| Material | Band gap (eV) |
|---|---|
| GaTe0.65Se0.35 | 1.8 |
| YbSe | 1.35 |